The bandgap is 2.0 eV for Ce2S3, 0 eV for CeSb2, 0 eV for CeCu2Ge2, 0 eV for CeNi2, 0 eV for CeAl2Ga2 and 0 eV for CeCoGe3.